| Material | Band gap (eV) |
|---|---|
| Cu2SrGeS4 | 2.8 |
| BaTiS3 | 0.3 |
| Tm2S3 | 2.43 |
| SnMo6S6Se2 | 0 |
| CsGdZnS3 | 3.7 |
| Na2Zn2S3 | 3.6 |
| Ti0.2Ta0.8S2 | 0 |
| LaSO | 2.56 |
| Ag7PbP3S12 | 2.09 |
| KSrPS4 | 3.92 |